The band gap of Sr₂Mg(BO₃)₂ is 7.21 eV.

Tb₄O₄Se₃ has a band gap of around 1.38 eV.

NaBrO₃ is a wide-gap material. Its band gap is around 4.85 eV.

Nd₂O₃ exhibits a band gap of 4.6 eV.

The conduction band of BiRhO₃ lies 1.3 eV above its valence band.

The band gap in Li₂PtO₃ amounts to around 2.3 eV.

For ZnMoO₄, E_g = 3.22 eV.

The band gap of Bi₂MoO₆ is 2.7 eV.

It takes about 1.86 eV to lift an electron across the band gap of Sr₂GaO₃CuSe.

What is the band gap of NiOOH? It is about 1.75 eV.